ZnTm2S4
Energy gap: 3.6 eV

zinc molybdate (ZnMoO4)
Energy gap: 3.22 eV

LaZnPO
Energy gap: 1.5 eV

Cu2ZnSnS1.84Se2.16
Energy gap: 1.27 eV